Experimental results

| compound | value [fraction of cation sites], experimental |
|---|---|
| InCuSe2 (I-42d, polycrystal): Solubility limit of Mn in CuInSe2: the largest z giving a single-phase solid solution (CuIn)1-zMn2zSe2, where z is the fraction of both Cu and In replaced by Mn | 0.32 |